Experimental results

As measured, FePt (P4/mmm, film) is found to have an elastic constant C33 of 309 GPa.
Ca0.9988Sr0.0012CO3 (Pnma) was studied experimentally, and its elastic constant C33 equals 110 GPa.
As measured, MoS2 (P63/mmc) is found to have an elastic constant C33 of 55 GPa.
As measured, SiO2 (P41212) is found to have an elastic constant C33 of 42 GPa.
Fe0.99Mg0.01CO3 (R-3c) was studied experimentally, and its elastic constant C33 equals 125 GPa.
H2 (P63/mmc, 13.2 K) was studied experimentally, and its elastic constant C33 equals 0.41 GPa.
MgSiO3 (R-3) was studied experimentally, and its elastic constant C33 equals 368 GPa.
As measured, InI (Cmcm) is found to have an elastic constant C33 of 25 GPa.
As measured, ZnO (P63mc, 300 K) is found to have an elastic constant C33 of 211 GPa.
InN (P63mc, film) was studied experimentally, and its elastic constant C33 equals 265 GPa.
As measured, Te (P3121) is found to have an elastic constant C33 of 72 GPa.
As measured, MnF2 (P42/mnm, 295 K) is found to have an elastic constant C33 of 165 GPa.